composition, source, value [at.%]
"In2Au (Fm-3m, polycrystal): Approximate solid solubility limit of Ga replacing In in fluorite-type AuIn2 after annealing at 280 °C, as Ga's atomic percent of all atoms in the AuIn2 phase (average of EDS analyses)", experimental, 9.5
"TiAl2 (I41/amd, polycrystal): Solubility of Zr in TiAl2 at 800 °C, as Zr's share of all atoms (the highest content found)", experimental, 11.2
"AuSb2 (Pa-3, 523 K): Solid solubility limit of Sn in pyrite-type AuSb2 at 523 K: the greatest Sn content (Sn in place of Sb), in atomic percent, that the phase holds in the Au-Sb-Sn isothermal section", experimental, 15
"Ti3Sn (P63/mmc, 973 K): Solubility limit of Ta in Ti3Sn at 973 K, as a percentage of all atoms (the dissolved Ta sits mainly on Ti sites, not Sn sites)", experimental, 8.3
"Ti2Co (Fd-3m, polycrystal, 1223 K): Solubility limit of Nb in cubic Ti2Co at 950 °C, as approximate atomic per cent Nb in the phase", experimental, 3.1
"YAl3 (P63/mmc, polycrystal, 773 K): Maximum solid solubility of Si in YAl3 at 773 K, as a percentage of all atoms (Si replaces Al, with Y staying near 25 at.%)", experimental, 4.9
"Al3Pd2 (P-3m1): Ru solubility limit in Al3Pd2: greatest Ru content, as a share of all atoms, that the phase dissolves in the 790 and 900 °C isothermal sections of Al-Pd-Ru; the site Ru takes is not stated", experimental, 2
"TaB (Cmcm, polycrystal): Approximate Zr content, in at.% of all atoms (x about 0.06 in Ta1-xZrxB), above which Zr substituting for Ta turns CrB-type TaB (Cmcm) into the high-temperature FeB-type structure (Pnma), in arc-melted alloys cooled from near the solidus", experimental, 3
"HfAl3 (I4/mmm, polycrystal, 873 K): Maximum solid solubility of Mo in HfAl3 at 600 °C, in equilibrium with Al-rich Mo aluminides, as a percentage of all atoms", experimental, 2.58
"TiCu (P4/nmm): Approximate solid solubility limit of Fe in tetragonal gamma-TiCu, in atomic percent Fe, from TiCu(1-x)Fe(x) alloys with Fe replacing Cu; at x = 0.1 and 0.2 a cubic CsCl-type phase coexists with gamma-TiCu", experimental, 1
"FeCo (Pm-3m): Approximate equilibrium solubility limit of Sn in near-equiatomic bcc FeCo, in atomic per cent of all atoms (a solubility, not a solution energy; temperature and degree of B2 order not stated)", experimental, 0.5
"Al5Co2 (P63/mmc, 1063 K): Measured maximum solubility of Pd in Al5Co2 at 1063 K, as a percentage of all atoms, from an isothermal section of the Al-Pd-Co phase diagram (no measured site is given; the quoting paper models Pd as replacing Co, not Al)", experimental, 3
"MnBi (P63/mmc): Upper limit on the equilibrium solubility of Sb in NiAs-type MnBi at 320 °C, in percent of all atoms (the solubility is less than this; more Sb gives a distinct ternary phase, single-phase from about 4 to 10.3 at.% Sb)", experimental, 1